Reported measurements

In the laboratory, NbAs (I41md, tetragonal) shows a bulk modulus of 180 GPa.
According to lab measurements, Fe2SiO4 (Pnma, 295 K) has a bulk modulus of 134 GPa.
In the laboratory, Fe3O4 (Fd-3m, cubic inverse spinel, 300 K) shows a bulk modulus of 184 GPa.
In the laboratory, ThC (Fm-3m, for a composition of about ThC₀.₉₅, at 300 K, by x-ray diffraction under pressure, on a powder) shows a bulk modulus of 147 GPa.
According to lab measurements, GeO2 (P42/mnm) has a bulk modulus of 259 GPa.
According to lab measurements, CuAu (Fm-3m) has a bulk modulus of 163 GPa.
In the laboratory, K2Mg(CO3)2 (R-3m) shows a bulk modulus of 57 GPa.
According to lab measurements, Ir0.26Os0.05Pt0.31Rh0.23Ru0.15 (Fm-3m) has a bulk modulus of 300 GPa.